Table 5. Band gap of some solids
Material	$E_g$ (eV)
P₃Pd₇	0
silicon monophosphide (SiP)	1.71
Ca₂CdP₂	1.98
Li₃AlP₂	2.75